Table 8. Forbidden gap of some solids
Material	$E_g$ (eV)
BaZnBi₂	0
Ba₂ZnCu₂(SeO)₂	2.22
Ba₂V₂O₇	3.09
Ba4Hf1.056Zr2.944S12	1.88
BaS	3.8
Ba₂La₂Zn(WO₆)₂	3.75
Ba1.8H2.6I	3.1
Ba₃In₂Ag₂Se₂O₅	1.44
BaHf0.45Zr0.55S3	1.88
BaPt₄Ge₁₂	0